For Yb₂Ni₁₂As₇, the bandgap is zero. UAs has no bandgap: it is a metal. The valence and conduction bands of Cu₃AsS₃ are separated by 1.0 eV. Take the bandgap of GaAs0.25Sb0.75 to be approximately 0.68 eV.